Y0.999Eu0.001VO4 (I41/amd, 77 K) | experimental | highest zone-centre phonon 894 cm⁻¹
GeP (C2/m) | experimental | highest zone-centre phonon 375 cm⁻¹
Sr3Ir2O7 (I4/mmm) | experimental | highest zone-centre phonon 639 cm⁻¹
LuH2 (Fm-3m, powder) | experimental | highest zone-centre phonon 1200 cm⁻¹
WS1.4Se0.6 (P63/mmc, monolayer, hexagonal monolayer, 300 K) | experimental | highest zone-centre phonon 412.1 cm⁻¹
Li2Cu(WO4)2 (P-1, powder) | experimental | highest zone-centre phonon 908 cm⁻¹
SbPO4 (P21/m, powder, monoclinic layered, 300 K) | experimental | highest zone-centre phonon 1053 cm⁻¹
Na3PS4 (P-421c, powder, 100 K) | experimental | highest zone-centre phonon 570 cm⁻¹
Li3AsO4 (Pnma, powder) | experimental | highest zone-centre phonon 888 cm⁻¹
CaMg(CO3)2 (R-3, 295 K) | experimental | highest zone-centre phonon 1441 cm⁻¹
CuGaO2 (R-3m, rhombohedral delafossite) | experimental | highest zone-centre phonon 729 cm⁻¹
In0.31Ga0.69N (F-43m) | experimental | highest zone-centre phonon 523 cm⁻¹
YVO4 (I41/a) | experimental | highest zone-centre phonon 828 cm⁻¹
K2SO4 (Pnma, powder) | experimental | highest zone-centre phonon 1146 cm⁻¹
LiH3O2 (C2/m) | experimental | highest zone-centre phonon 3570 cm⁻¹
TaP (I41md) | experimental | highest zone-centre phonon 411 cm⁻¹
CrPbO4 (P21/c, 295 K) | experimental | highest zone-centre phonon 879 cm⁻¹
Na2CO3 (C2/m, film, 80 K) | experimental | highest zone-centre phonon 1425 cm⁻¹
Sb (R-3m, rhombohedral beta-phase (grey arsenic type)) | experimental | highest zone-centre phonon 149.2 cm⁻¹
BiMnO3 (C2/c, monoclinic distorted perovskite, 300 K) | experimental | highest zone-centre phonon 635 cm⁻¹
Tm2O3 (Ia-3, powder) | experimental | highest zone-centre phonon 604 cm⁻¹
InSb (F-43m) | experimental | highest zone-centre phonon 184.8 cm⁻¹
C6H10N22O4 (P-1) | experimental | highest zone-centre phonon 3417 cm⁻¹
Pb3O4 (P42/mbc, powder, minium, 295 K) | experimental | highest zone-centre phonon 548 cm⁻¹